Band gap
- BaIn2Se4: 2.62 eV
- CuBaSiTe3: 1.65 eV
- BaGe3: 0 eV
- BT2: 3.4 eV